The forbidden gap in La2MoO6 amounts to about 3.65 eV. CdMo6S8 is a metallic conductor, and has no forbidden gap.